Table 8. Band gap of some solids
Material	Eg (eV)
Fe2Ge2La	0
iron tetraboride (FeB4)	0
LuFe2O4	0.5
BaCsFe4As4	0
LaBiFe2O6	2.17
barium iron arsenide (BaFe2As2)	0
BaZr0.92Fe0.08O3	3.2
CrFeAs	0
Cs2FeAgCl6	1.55
PrFe4As12	0